The gap of B₆Si (0.5 eV) is narrower than that of SiH0.8O0.1Cl0.1 (2.53 eV). SrSiN₂ is known to have a gap of 4.2 eV. CePt₃Si has no gap: it is a metal. Ti₅Si₃ is a metallic conductor, and has no gap. What is the gap of ReSi1.75? It is about 0.15 eV.